K₂ZnSn₂Se₆ exhibits a band gap of 1.71 eV.

LiZnPS₄ has a 3.38 eV band gap.